Values from experiment

## C5H12O4 (I-4): Length of the OH...O hydrogen bond in tetragonal pentaerythritol at 1.15 GPa, as a percentage of its length at ambient pressure (below 100 = compressed)
Experimental results
value: 98 %

## Fe2P (P-62m): Sudden contraction of the c axis of Fe2P on cooling from the paramagnetic into the ferromagnetic state at the Curie point, in zero field (positive means c is shorter in the ferromagnet)
Experimental results
value: 0.084 %